The bandgap is 0 eV for Hg₄Na, 0 eV for YHg₃, 3.2 eV for Hg₃Se₂Cl₂ and 0 eV for Hg₂Mg.